Experimental results

Experiment gives La2C3 (I-43d) a unit cell of a = 8.817 Å.
Experiments find that C2H5O4N8 (P-1, 173 K) has a unit cell of 9.63 Å³ per atom.
Experiment gives LiCoHSO5 (P21/c) a unit cell of 9.96 Å³ per atom.
Experiment gives Ba2MgReO6 (Fm-3m) a unit cell of a = 8.085 Å, 13.21 Å³ per atom.
Experiment gives CsCO2N6 (P21/c, 173 K) a unit cell of 15.32 Å³ per atom.
Experiment gives C4S6 (P21/c, 293 K) a unit cell of a = 5.805 Å.
Experiments find that BiFe0.99973Li0.00027O3 (R3c, nanostructure, 295 K) has a unit cell of a = 5.572 Å, c = 13.838 Å.
Experiments find that KVCu2Se4 (Ama2, 293 K) has a unit cell of a = 7.58 Å, b = 18.484 Å, c = 5.565 Å, 24.37 Å³ per atom.